The bandgap in Cu1.92Zn0.98Ge0.18Si0.85Se4 amounts to 1.95 eV.

With a bandgap of 3.75 eV, Zn2Te3O8 is a wide-gap material.

Take the bandgap of Be0.6Zn0.4O to be approximately 5.01 eV.

Na6ZnS4 exhibits a bandgap of 3.47 eV.

Cd0.877Zn0.123Te is known to have a bandgap of about 1.58 eV.

What is the bandgap of ZnLu2S4? It is 3.7 eV.